Consider Al1.04In0.96P2, which has a band gap of 2.3 eV. U₂RhIn₈ has no band gap: it is a metal. In is a metal (Eg = 0 eV). It takes around 0.7 eV to lift an electron across the band gap of Hg₅In₂Te₈. Mg₂In has a band gap of 0 eV. It is a metal. How wide is the band gap in In0.821Ga0.179As? It's around 0.54 eV.